Tl2SnS3's band gap is 1.44 eV.

Li2SnTeO6 is a wide-gap material with a band gap of 4.0 eV.

In3Sn is a metal, with no band gap.

For SnS1.76Se0.24, the band gap is approximately 1.95 eV.

What is the band gap of CeIrSn? It has none, as it is a metal.

The band gap in CdSnO3 amounts to about 3.0 eV.

Cs2Sb2Sn3S10 is a semiconductor with a band gap of approximately 2.34 eV.

ErMn6Sn6 is a metal, with no band gap.

AuSn2 is metallic, so its band gap is 0 eV.

Na2Ga2SnS6's band gap is about 2.29 eV.